Reported measurements

Researchers measured ZrSbPd (Pnma) and found that its unit cell is a = 6.81 Å, b = 4.29 Å, c = 7.87 Å, 19.2 Å³ per atom.